Experimental results

## Na1.01Al0.98Si0.99Ga0.014 (P4/nmm, calorimetric)
Experimental results
Debye temperature: 385 K

## MnF2 (P42/mnm, elastic)
Experimental results
Debye temperature: 393 K

## Bi2Rh3.5S2 (C2/m, monoclinic, calorimetric)
Experimental results
Debye temperature: 196 K

## SrAgAs (P63/mmc, calorimetric)
Experimental results
Debye temperature: 220 K

## LaS (Fm-3m, calorimetric)
Experimental results
Debye temperature: 276 K

## LaOs4As12 (Im-3, polycrystal, calorimetric)
Experimental results
Debye temperature: 360 K

## BaPtP (P213, ceramic, cubic LaIrSi-type, calorimetric)
Experimental results
Debye temperature: 227 K

## TaIr2B2 (Cc, polycrystal, calorimetric)
Experimental results
Debye temperature: 230 K

## Nb2AlC (P63/mmc, polycrystal, calorimetric)
Experimental results
Debye temperature: 540 K

## SrAl0.6Ga0.4Ge (P-6m2, calorimetric)
Experimental results
Debye temperature: 292 K

## TiNi (P21/m, polycrystal, calorimetric)
Experimental results
Debye temperature: 356.5 K

## Ti0.1433Hf0.1433Ta0.1433Nb0.57 (Im-3m, calorimetric)
Experimental results
Debye temperature: 221.4 K

## LaNiO3 (R-3c, rhombohedral perovskite, calorimetric)
Experimental results
Debye temperature: 465 K

## Ca3Fe2Si3O12 (Ia-3d, elastic)
Experimental results
Debye temperature: 721 K

## Mo4Re2Te8 (R-3, ceramic, trigonal Chevrel phase, calorimetric)
Experimental results
Debye temperature: 166 K

## Mo3Sb7 (Im-3m, polycrystal, calorimetric)
Experimental results
Debye temperature: 283 K

## Ti3AlCN (P63/mmc, 99% dense, elastic)
Experimental results
Debye temperature: 795 K

## Sn0.738In0.262Te (Fm-3m, calorimetric)
Experimental results
Debye temperature: 182.1 K

## IrTe2 (C2, from the heat capacity, on a single crystal)
Experimental results
Debye temperature: 213 K

## NbCr2 (Fd-3m, elastic)
Experimental results
Debye temperature: 453.9 K

## Ba2YCu3O6.85 (Pmmm, elastic)
Experimental results
Debye temperature: 437 K

## Mg(MnSn)6 (P6/mmm, calorimetric)
Experimental results
Debye temperature: 313 K

## FeSb3 (Im-3, film, skutterudite, elastic)
Experimental results
Debye temperature: 245 K

## LaPd2Ge2 (I4/mmm, ThCr2Si2-type, calorimetric)
Experimental results
Debye temperature: 291 K

## CuInTe2 (I-42d, polycrystal, elastic)
Experimental results
Debye temperature: 197.5 K

## Nd2Hf2O7 (Fd-3m, polycrystal, calorimetric)
Experimental results
Debye temperature: 436 K